Li2IrSi3 is a metallic conductor, and has no band gap. Ca2Si5N8 has a 4.96 eV band gap. The conduction band of RuSi0.5Ge0.5 lies approximately 0.2 eV above its valence band. CsYSiS4 (E_g = 3.8 eV) is a wide-gap material.